Some typical values of the band gap are 1.53 eV for Cd0.99Be0.01Te, 0.31 eV for PbTe0.6Se0.35S0.05, 1.64 eV for Cd0.95Be0.05Te and 2.2 eV for Cs2TeBr6.